CdLa2O2Se2 is a wide-gap material whose band gap is 3.3 eV.

The accepted value for the band gap of TlErP2Se6 is 2.13 eV.